The valence and conduction bands of copper cadmium tin selenide are separated by approximately 0.94 eV. Zn0.07Cd0.93S has a band gap of around 2.5 eV. E_g(K₂Cd₃Te₄) = 2.26 eV. Cd0.877Zn0.123Te is a semiconductor. Its band gap is about 1.58 eV.